Take the band gap of KTbSe₄ to be around 1.65 eV. K₂Ag₂SnS₄ is characterized by a band gap of 2.66 eV. Cs₂KBiCl₆ is known to have a band gap of 3.35 eV. Take the band gap of potassium calcium trifluoride (KCaF₃) to be around 10.86 eV.